{"formula": "Na2CoScF7 (Imma)", "source": "lab-measured", "unit cell": "c = 7.544 Å"}
{"formula": "SmBiW2O9 (Pnma, 293 K)", "source": "lab-measured", "unit cell": "a = 32.38 Å, b = 5.664 Å, c = 3.996 Å, 14.09 Å³ per atom"}
{"formula": "C10H9I3N2 (P-1, 100 K)", "source": "lab-measured", "unit cell": "14.05 Å³ per atom"}
{"formula": "Ca0.94Fe0.06O (Fm-3m)", "source": "lab-measured", "unit cell": "a = 4.788 Å"}
{"formula": "Sr3ZnIrO6 (R-3c, powder)", "source": "lab-measured", "unit cell": "a = 9.639 Å, c = 11.214 Å"}
{"formula": "LaZnPb (P63/mmc, powder)", "source": "lab-measured", "unit cell": "a = 4.664 Å, c = 16.992 Å"}
{"formula": "Tb2TeO2 (I4/mmm)", "source": "lab-measured", "unit cell": "a = 3.939 Å"}
{"formula": "BaFe2Al9 (P6/mmm)", "source": "lab-measured", "unit cell": "a = 8.04 Å"}
{"formula": "Y2Cu2O5 (Pna21)", "source": "lab-measured", "unit cell": "a = 10.805 Å, b = 3.495 Å, c = 12.46 Å, 13.07 Å³ per atom"}
{"formula": "Ho2RuIn (P4/mmm, polycrystal)", "source": "lab-measured", "unit cell": "a = 3.455 Å, c = 7.561 Å"}
{"formula": "KCd(NO2)3 (R3, powder, 295 K)", "source": "lab-measured", "unit cell": "c = 9.129 Å"}
{"formula": "Dy2Sn2O7 (Fd-3m)", "source": "lab-measured", "unit cell": "a = 10.401 Å"}
{"formula": "RbNbGe3O9 (P-6c2)", "source": "lab-measured", "unit cell": "a = 7.038 Å, c = 10.132 Å, 15.52 Å³ per atom"}
{"formula": "Tb2BiO2 (I4/mmm, powder)", "source": "lab-measured", "unit cell": "a = 3.896 Å"}
{"formula": "Ta4GaSe8 (F-43m, 293 K)", "source": "lab-measured", "unit cell": "a = 10.358 Å, 21.37 Å³ per atom"}
{"formula": "Ca0.9983Gd0.0017F2.0017 (Fm-3m, 295 K)", "source": "lab-measured", "unit cell": "a = 5.463 Å"}
{"formula": "Fe4As2O11 (P-1)", "source": "lab-measured", "unit cell": "a = 6.461 Å, b = 6.594 Å, c = 5.036 Å"}
{"formula": "Dy2BiO2 (I4/mmm, powder)", "source": "lab-measured", "unit cell": "a = 3.876 Å"}
{"formula": "P3N5 (Imm2, powder)", "source": "lab-measured", "unit cell": "b = 12.876 Å"}
{"formula": "Ag2H5C6SBrO5 (P21/c, 295 K)", "source": "lab-measured", "unit cell": "12.79 Å³ per atom"}
{"formula": "Cs4CaMg3F12 (R-3m, 293 K)", "source": "lab-measured", "unit cell": "a = 6.22 Å, c = 29.812 Å, 16.65 Å³ per atom"}
{"formula": "SmP4HO12 (P-1)", "source": "lab-measured", "unit cell": "12.72 Å³ per atom"}
{"formula": "TbFe4P12 (Im-3, powder)", "source": "lab-measured", "unit cell": "a = 7.793 Å"}
{"formula": "DyAl3B4O12 (R32, 100 K)", "source": "lab-measured", "unit cell": "a = 9.294 Å, c = 7.235 Å, 9.02 Å³ per atom"}